Table 1. Gap of some solids
Material	E_g (eV)
Nb2Sn2O7	2.3
La4Se3O4	1.89
SrGe2O3S2	3.73
Li2WO4	4.1